Reported measurements

## MgAg0.95Sb (I-4c2, 298 to 523 K)
Experimental results
linear thermal expansion coefficient: 21 10⁻⁶/K

## Ti0.775Nb0.225 (Cmcm, orthorhombic alpha'' martensite, along c, 323 to 483 K)
Experimental results
linear thermal expansion coefficient: 24 10⁻⁶/K

## KGd0.942Pr0.058P4O12 (P21, doped, type III monoclinic, along b, 303 to 773 K)
Experimental results
linear thermal expansion coefficient: 12 10⁻⁶/K

## PtSn4 (Aea2, along b, 298 K)
Experimental results
linear thermal expansion coefficient: 12 10⁻⁶/K

## Ta (Im-3m, 293 K)
Experimental results
linear thermal expansion coefficient: 6.6 10⁻⁶/K

## Pt0.25Ir0.75 (Fm-3m, 295 to 378 K)
Experimental results
linear thermal expansion coefficient: 7.4 10⁻⁶/K

## BaTiS3 (P63/mmc, along c, 255 to 325 K)
Experimental results
linear thermal expansion coefficient: 13 10⁻⁶/K

## LiI (Fm-3m, 295 K)
Experimental results
linear thermal expansion coefficient: 59 10⁻⁶/K